The bandgap is 3.0 eV for Pb2Ti4O9F2, 3.8 eV for BaZn(SeO3)2, 2.2 eV for HgO, 3.9 eV for Ag2Ta4O11, 3.21 eV for LaCrO3 and 3.12 eV for Ag2ZrF2(SeO3)2.